{"formula": "C (Fd-3m, diamond)", "source": "measured", "elastic constant C12 [GPa]": 125}
{"formula": "TaSi2 (P6222)", "source": "measured", "elastic constant C12 [GPa]": 78}
{"formula": "AlNi3 (Pm-3m)", "source": "measured", "elastic constant C12 [GPa]": 148}
{"formula": "KLiSO4 (P63, 295 K)", "source": "measured", "elastic constant C12 [GPa]": 29}
{"formula": "Li (Im-3m, 298 K)", "source": "measured", "elastic constant C12 [GPa]": 11}
{"formula": "SiO2 (P3221, 303 K)", "source": "measured", "elastic constant C12 [GPa]": 6.9}
{"formula": "SnO2 (P42/mnm)", "source": "measured", "elastic constant C12 [GPa]": 177}
{"formula": "Zn (P63/mmc, 300 K)", "source": "measured", "elastic constant C12 [GPa]": 36}
{"formula": "Pr (P63/mmc, 295 K)", "source": "measured", "elastic constant C12 [GPa]": 23}
{"formula": "LiAl(SiO3)2 (C2/c)", "source": "measured", "elastic constant C12 [GPa]": 94}
{"formula": "Mg2SiO4 (Pnma)", "source": "measured", "elastic constant C12 [GPa]": 74}